What is the band gap of Gd? It has none, as it is a metal. The band gap of Gd2O3 is about 5.3 eV. Gd4Sb3 is a metal, with no band gap. For Gd2SO2, the band gap is 4.6 eV. Take the band gap of Ga2Te3 to be about 1.1 eV. Ca5Ga2Sb6 is a narrow-gap material with a band gap of 0.43 eV. Consider HgGa2Se4, which has a band gap of 1.95 eV. Another example is Al0.4Ga0.6Sb, with a band gap of around 1.16 eV. Ga2Sn2S5 has a band gap of 2.14 eV. Ga4SnSe7 has a band gap of 2.55 eV.